Laboratory data

Bi(BO2)3 (C2, powder): Linear compressibility of alpha-BiB3O6 along the principal x axis (the direction that lengthens, near a) under hydrostatic pressure, averaged over 0-6.5 GPa, up to the phase transition; defined as -(1/L)dL/dP, so the negative value means the crystal expands along x as pressure rises | experimental | value -6.4 TPa^-1